## Nb3Sn (Pm-3n, 10 K): Hydrostatic pressure at which metrically cubic Nb3Sn0.92 turns tetragonal (P4_2/mmc, c slightly larger than a) on compression at 10 K; first-order displacive transition with no resolvable volume jump
Experimental results
value: 3 GPa

## PtS (P42/mmc): Applied pressure at which tetragonal PtS (cooperite, P42/mmc) was observed to transform to the denser PdS-type structure (P42/m); the temperature of the experiment is not stated in the quoting source
Experimental results
value: 3 GPa

## Ga2O3 (C2/m): Pressure at which bulk monoclinic beta-Ga2O3 begins to transform to rhombohedral alpha-Ga2O3 on compression (lower end of the reported 20-22 GPa)
Experimental results
value: 20 GPa

## ZrSi2 (Cmcm, 295 K): Pressure up to which the C49 (Cmcm) structure is seen to persist on compression at room temperature (a lower bound on its range, not a transition pressure)
Experimental results
value: 54.5 GPa

## P (Cmce, 295 K): Hydrostatic pressure at which the linewidths (FWHM) of the Ag1, B2g and Ag2 Raman modes of bulk black phosphorus pass through a minimum at room temperature, narrowing below it and broadening above it
Experimental results
value: 1.1 GPa

## BiTeI (P3m1, layered trigonal P3m1 phase I): topological quantum phase transition within P3m1, from resistivity minimum
Experimental results
value: 3 GPa

## AlH3 (R-3c, powder): Resistance of the cell volume to hydrostatic pressure, K0 = -V dP/dV at zero pressure (positive: volume shrinks), approximate value from a Birch-Murnaghan fit up to 7 GPa
Experimental results
value: 40 GPa

## GaAgO2 (R-3m, 3-layer polytype, powder, 295 K): Approximate pressure at which AgGaO2, compressed from the delafossite at room temperature, undergoes its second transition, from the intermediate C2/c phase to the alpha-NaFeO2-type (R-3m) phase with six-coordinated Ag; the delafossite returns on release
Experimental results
value: 16.5 GPa

## YbCu2Si2 (I4/mmm, tetragonal ThCr2Si2 type): paramagnetic to ferromagnetic, low temperature (approximate onset)
Experimental results
value: 8 GPa

## AgInTe2 (I-42d, powder): Zero-pressure bulk modulus of chalcopyrite (I-42d) AgInTe2 before its transition at 3-4 GPa to a cation-disordered rocksalt-like phase, from a Birch-Murnaghan fit with B' fixed at 4; the high-pressure phase gives 57.51 GPa in the same experiment
Experimental results
value: 34.01 GPa

## Hf (P6/mmm, hexagonal omega to bcc (beta), 300 K): omega to beta, earlier experiment
Experimental results
value: 72 GPa

## HBr (Cmc21, 295 K): Pressure at which the hydrogen bonds of ordered Cmc2_1 HBr (phase III) become symmetric, giving phase IV, on compression at room temperature (applied pressure, not biaxial strain; positive is compressive)
Experimental results
value: 39 GPa